$E_g$(dithallium pentasulfide (Tl2S5)) = 1.5 eV. The valence and conduction bands of thallium tetrathiophosphate are separated by 2.2 eV. Tl2SnTe5 is known to have a band gap of 0.25 eV. Tl2TeI6's band gap is 1.47 eV. With a band gap of approximately 0.72 eV, AgTlSe2 is a semiconductor. The valence and conduction bands of Tl2GeS3 are separated by around 2.3 eV.